RbZnAgS2 (E_g = 2.05 eV) is a semiconductor. ZnSe0.91Te0.09 is known to have a band gap of 2.42 eV.